The band gap is 1.8 eV for BaTaO2N and 0 eV for Ba2N.